The energy gap in Cd0.9766Zn0.0234Te amounts to around 1.51 eV. The energy gap in Zn2NBr amounts to 3.28 eV. With an energy gap of approximately 1.47 eV, Cu2ZnSiTe4 is a semiconductor. Zn4B6O12Se has a 4.42 eV energy gap. The accepted value for the energy gap of FeZnMo3O8 is around 1.2 eV. For ZnSc2Se4, the energy gap is 1.35 eV. CsZn0.25W1.75O6 ($E_g$ = 3.5 eV) is a wide-gap material. The energy gap of ZnCdSe2 is 2.1 eV. ZnSnSb2's energy gap is approximately 0.4 eV. The energy gap in Mn0.47Zn0.53SiN2 amounts to approximately 3.8 eV.